[experimental] MnNi (Pm-3m, polycrystal): Martensite start temperature, at which the cubic B2 phase begins to turn into martensite on cooling, in Ni50Mn34In16 (32% of the Mn of NiMn replaced by In); down from 760 K at 5 at.% In: value = 264 K
[experimental] VCoSb (F-43m): Curie temperature of VCoSb, below which it orders ferromagnetically: value = 58 K
[experimental] Cr2CoO4 (Fd-3m, powder): Ferrimagnetic ordering (Curie) temperature with all the Co of CoCr2O4 replaced by Mn (MnCr2O4), down from 97.9 K in CoCr2O4: value = 43.7 K
[experimental] GeTe (R3m, powder): Temperature at which ferroelectric rhombohedral (R3m) GeTe turns into the paraelectric cubic rocksalt phase on heating at ambient pressure (endothermic peak): value = 699 K
[experimental] LaVO3 (Pnma): Neel temperature: on cooling, the paramagnet orders as a C-type antiferromagnet (V spins antiparallel within the Pnma ac planes, parallel along Pnma b); first-order transition, no G-type order seen: value = 136 K
[experimental] Pt (Fm-3m): Melting temperature of platinum under a pressure of 57 ± 4.7 GPa (±120 K), up from 2041 K at ambient pressure: value = 3710 K
[experimental] Al(FeB)2 (Cmmm, powder): Curie temperature of the ferromagnetic component with Mn on 22.8% of the Fe sites, down from 292.4 K without Mn: value = 212.25 K
[experimental] SrFeO3 (Pm-3m): Néel temperature of helical antiferromagnetic order in Mn-free SrFeO3, the unchanged end of the SrFe1-yMnyO3 series (y = 0): value = 134 K
[experimental] Te2Mo (P21/m): Temperature at which the stacking transition from monoclinic 1T' into orthorhombic Td begins on cooling, in MoTe2 with about 54% of the Mo replaced by W: value = 480 K
[experimental] Fe3Si (Fm-3m): Approximate re-entrant ordering temperature, below which the ferromagnet's moments become canted, in Fe3-xMnxSi with x = 0.75 Mn in place of Fe: value = 40 K
[experimental] NaNbO3 (R3c, powder): Temperature of the transition of NaNbO3 from orthorhombic Cmcm to tetragonal P4/mbm on heating, where the antiphase (antiferrodistortive) octahedral tilt order vanishes; approximate: value = 865 K
[experimental] AlNi3 (Pm-3m, polycrystal): Curie temperature (ferromagnetic, with some antiparallel Mn pairs) of partly disordered Ni3Al with 60% of the Al replaced by Mn (41.5 K without Mn): value = 464 K
[experimental] CrF3 (R-3c): Magnetic ordering temperature of CrF3 (paramagnetic above, antiferromagnetic nearest-neighbour order of the Cr spins below), taken as the maximum of the upper heat-capacity peak: value = 69.8 K
[experimental] SbSI (Pnma, powder): Rise of the ferroelectric Curie temperature of SbSI when Sn(II) replaces Sb, with iodine deficiency as charge compensation (nominal Sb1-xSnxSI1-x, x = 0.01 to 0.1), relative to undoped SbSI. Positive means a higher Curie point. The value is a lower bound (reported as more than 10 K), and the x at which it is reached is not stated: value = 10 K
[experimental] SrFeO3 (Pm-3m, polycrystal): Spin-glass irreversibility temperature (approximate; field-cooled and zero-field-cooled magnetizations in 1 kOe split below it, and it lies below the freezing temperature) with 20% of the Fe in SrFeO3 replaced by Mn, where a spin glass replaces the helical antiferromagnet: value = 36 K
[experimental] ScCo2 (Fd-3m): Temperature (approximate) of the broad maximum in the magnetic susceptibility of ScCo2. It is not an ordering temperature: measured from 4.2 to 1018 K, ScCo2 is an exchange-enhanced Pauli paramagnet, with no ordered Co moment: value = 600 K
[experimental] NaFeAs (P4/nmm, powder): Antiferromagnetic (spin-density-wave) ordering temperature of nominally stoichiometric NaFeAs, the reference without Na vacancies in a NaxFeAs series (x = 1, 0.9, 0.8): value = 45 K
[experimental] Cr (Im-3m): Néel temperature (commensurate antiferromagnetic order) of Cr with 12.2 at.% Fe, lowered from 311 K in pure Cr: value = 115 K
[experimental] CoGeO3 (C2/c, powder): Curie-Weiss (paramagnetic Curie) temperature of polycrystalline monoclinic CoGeO3 (negative means net antiferromagnetic coupling): value = -4.6 K
[experimental] CeIn5Rh (P4/mmm): Onset temperature of the commensurate (1/2, 1/2, 1/2) antiferromagnetic order, seen alongside the incommensurate order, with 30% of Rh replaced by Co: value = 3 K
[experimental] MnAsRh (P-62m): Curie temperature at which the ferromagnetic component vanishes on warming: second-order transition from the canted (ferromagnetic plus antiferromagnetic) state to the collinear antiferromagnet AF II: value = 196 K
[experimental] Mn2Sb (P4/nmm, polycrystal): Curie temperature (ferrimagnetic to paramagnetic) of undoped Mn2Sb, the Sn-free reference of a series with Sb replaced by Sn: value = 549 K
[experimental] CuGeO3 (Pmma): Spin-Peierls (spin-singlet dimerisation) transition temperature of CuGeO3 with 0.74% of the Cu (not Ge) replaced by Zn; about 14 K undoped: value = 12.5 K
[experimental] Ba(AsPd)2 (P4/mmm): Calorimetric Debye temperature of the unchanged P4/mmm (CeMg2Si2-type) polymorph of BaPd2As2, higher than the 144 K of the ThCr2Si2-type I4/mmm polymorph measured in the same work; the value itself, not a difference: value = 259 K